The valence and conduction bands of CsPb2Br5 are separated by 3.4 eV.

CsEuBr3 is known to have a band gap of 2.9 eV.

Another example is CsAgPSe3, with a band gap of 2.55 eV.

Consider CsPbBr2Cl, which has a band gap of approximately 2.57 eV.

Take the band gap of Cs2TiI6 to be approximately 1.02 eV.

With a band gap of 6.46 eV, Cs2NaLu0.995Ce0.005Br6 is an insulator.